Table 1. Forbidden gap of some solids
Material	E_g (eV)
Ba4Ge3S9Cl2	2.91
BaGdCuSe3	1.96
Ba2GaSe4	1.63
BaMg3SiN4	4.0
BaSiN2	4.1
barium monoselenide (BaSe)	3.7